Ba₂Mn₂Sb₂O is a semiconductor. Its band gap is 0.59 eV.

Sr3.00N0.97O0.050Bi1.060 has a 0.89 eV band gap.